Na₂GeSe₃ exhibits a band gap of approximately 2.6 eV. What is the band gap of Na? It has none, as it is a metal. E_g(NaV₂O₅) = 0.9 eV. NaSbTe₂ is known to have a band gap of 0.47 eV.